Table 4. Band gap of some solids
Material	Eg (eV)
Na8Pb2(Ge2S6)2	2.43
Ag2PbSiS4	1.87
Co0.3333TiS2	0
TlTaS3	0.78
Rb2Sn4S9	2.56
ZnDy2S4	3.1